NiO (R-3m, powder): Cubic (rock-salt cell) lattice constant of NiO with 1% of the cations Nb; a contraction of 0.0002 A from 4.1762 A in undoped NiO | measured | value 4.176 A
InTe (I4/mcm, powder, 80 K): Distance from Ga to the four metal atoms lying perpendicular to c (third shell, uncertainty 0.028 A) in In0.8Ga0.2Te at 80 K; Ga sits on the tetrahedral In(1) site, not the 10-fold In(2) site | measured | value 4.272 A
TaPbSe2 (P-6m2, 295 K): Lattice constant c of PbTaSe2, still in its ambient P-6m2 phase, under a pressure of 0.06 GPa at room temperature (the absolute value, not a change) | measured | value 9.38 A
SnO2 (Pa-3, powder): Cubic lattice constant a of pyrite-type (Pa-3) SnO2 held at 28.8 GPa and room temperature (absolute value; it falls as pressure rises) | measured | value 4.9052 A
LiNiO2 (R-3m, powder, 100 K): Length of the two long Ni-O bonds per octahedron in the average C2/m structure of LiNiO2 at 100 K, where the six equal bonds of R-3m (1.9694 A in an R-3m fit to the same data) split into four short and two long | measured | value 1.988 A
CaO (Fm-3m, powder, 295 K): Cd-O nearest-neighbour bond length in rock-salt CaO with 20% of the Ca replaced by Cd, at room temperature | measured | value 2.38 A
Mn3Sn (P63/mmc, film): Out-of-plane lattice constant c of a (0001) Mn3Sn film stretched unequally in the basal plane (kagome Mn-Mn distances 2.845, 2.856 and 2.860 A against 2.838 A in bulk, about +0.55% on average, positive is tensile); c is almost unchanged from the bulk 4.536 A | measured | value 4.538 A
SnO2 (P42/mnm, film): Out-of-plane (002) spacing, c/2, under about 0.6% biaxial compression in the (001) plane (d110 = 3.331 A); unstrained bulk has d002 = 1.593 A and d110 = 3.350 A | measured | value 1.599 A
Ta (P42/mnm): lattice constant c of tetragonal beta-Ta (P-421m) at room temperature | measured | value 5.3064 A
TiZnO3 (R-3, powder): Lattice constant c (hexagonal axes) of ZnTiO3 in the LiNbO3-type R3c phase recovered from high pressure; smaller than the 13.927 A measured for the ilmenite R-3 phase | measured | value 13.718 A
LaSi2Ru3 (P6/mmm): Lattice constant c of LaRu3Si2 as reported in the distorted-kagome P63/m structure (two Ru layers per cell, so comparable with twice the P6/mmm c); the value itself, not a change | measured | value 7.12 A
Sr(FeAs)2 (I4/mmm, 250 K): Site-averaged (Sr,Ca)-As bond length at 250 K in SrFe2As2 with 67% of the Sr replaced by Ca; the same study finds a longer 3.2677 A in unsubstituted SrFe2As2 | measured | value 3.2062 A
SrTiO3 (Pm-3m, powder, 300 K): Distance from Mn4+ on the Ti site to its nearest Sr neighbours, with 3% of Ti replaced by Mn, at 300 K | measured | value 3.328 A
La2O3 (Ia-3, powder): Lattice constant a of La2O3 in the hexagonal A-type phase (P-3m1, one formula unit per cell), the stable alternative to the cubic Ia-3 phase, at room temperature | measured | value 3.93 A
Cu (Fm-3m, nanostructure, 383 K): Nearest-neighbour Cu-Cu distance in bcc copper particles about 1.3 nm across at 110 degC, shorter than the 2.556 A of bulk fcc Cu (the small particle size may also contribute to the shortening) | measured | value 2.498 A
K2SnCl6 (P4/mnc, powder, P21/n setting, 40 K): Lattice constant c of the low-temperature monoclinic phase (No. 14) at 40 K, in the P21/n setting, whose axes correspond to those of the P4/mnc cell | measured | value 9.9222 A